It takes 2.8 eV to lift an electron across the band gap of BeTe. AgTe4Au is metallic, so its band gap is 0 eV. Cu2Te is known to have a band gap of 1.04 eV. Bi3Te is a metallic conductor, and has no band gap. Ti2Te2P is a metal, with no band gap. What is the band gap of TmTe? It is 0.3 eV.